Tl₂In₂SeS₃ has a 2.19 eV energy gap. Consider Tl₂S, which has an energy gap of 1.2 eV. The valence and conduction bands of TlHgCl₃ are separated by around 2.74 eV. La₃Tl has an energy gap of 0 eV. It is a metal. Tl₃TaS₄ is known to have an energy gap of 2.6 eV. It takes 1.81 eV to lift an electron across the energy gap of TlBiP₂S₆.